Experiments find that AgGaSe2 (I-42d, by infrared spectroscopy) has a highest zone-centre phonon of 252 cm⁻¹.
Experiment gives As4S4 (P21/c, powder, realgar, monoclinic) a highest zone-centre phonon of 373 cm⁻¹.
Experiments find that Ba2MnWO6 (Fm-3m, powder) has a highest zone-centre phonon of 810 cm⁻¹.
Experiments find that HfZr(SiO4)2 (I41/amd) has a highest zone-centre phonon of 1014 cm⁻¹.